| composition | unit cell, experimental |
|---|---|
| Y5C2I9 (P21/c) | 33.67 Å³ per atom |
| C4H4O7N6 (P-1, 100 K) | 11.13 Å³ per atom |
| Gd3GaFeS7 (P63, 293 K) | a = 9.693 Å, c = 6.128 Å, 20.78 Å³ per atom |
| Rh2Pd3 (Fm-3m) | a = 3.856 Å |
| RbBO2 (R-3c, 293 K) | a = 13.157 Å, c = 7.743 Å, 16.12 Å³ per atom |
| V2P2PbO14 (P212121, 293 K) | a = 6.377 Å, b = 6.384 Å, c = 25.357 Å, 13.58 Å³ per atom |
| SnS2 (P63mc, 4-layer polytype) | a = 3.647 Å, c = 11.811 Å |
| KH5C6O6Cl2 (P21/c, 293 K) | 12.23 Å³ per atom |
| Sr2MgSi2O7 (P-421m, powder) | a = 8.01 Å, c = 5.164 Å |
| Mg0.5Cd0.5CO3 (R-3c) | a = 4.782 Å, c = 15.703 Å |
| TiAl2 (I41/amd) | a = 3.967 Å, c = 24.297 Å |
| ZrRh (Pnma) | a = 6.63 Å, b = 4.41 Å, c = 5.38 Å, 19.66 Å³ per atom |
| Ba5Ho8Zn4O21 (I4/m) | a = 13.766 Å, c = 5.707 Å, 14.23 Å³ per atom |
| UV2O8 (Pnma) | a = 5.7 Å, b = 11.78 Å, c = 10.42 Å, 15.90 Å³ per atom |
| GdPbAu (F-43m) | a = 6.774 Å |
| Li3AsO4 (Pmn21, powder) | b = 5.386 Å |
| SrLiTa2HO7 (Ama2, powder) | a = 5.552 Å, b = 5.525 Å, c = 18.774 Å |
| ErSi2Pd2 (I4/mmm) | a = 4.072 Å, c = 9.855 Å, 16.34 Å³ per atom |
| BaSrMgSi2O7 (P-421m, powder) | a = 8.111 Å, c = 5.281 Å |
| Cd0.967Ga0.022Cr2Se4 (Fd-3m) | a = 10.74 Å |
| CeTe3 (Cmcm) | b = 26.02 Å |
| KThN5O17 (P21/c, 110 K) | 13.80 Å³ per atom |
| C7H12O2 (P21, 150 K) | 8.64 Å³ per atom |
| K0.98Ca0.02Fe1.00Mn0.02Zn0.01S1.98 (C2/c) | a = 7.091 Å, b = 11.315 Å, c = 5.399 Å |